Table 2. Band-gap energy of some solids
Material	E_g (eV)
URuGa	0
GaPt	0
Ga2Sn2S5	2.14
UGa2	0
digallium trisulfide (Ga2S3)	2.84
ZrNi2Ga	0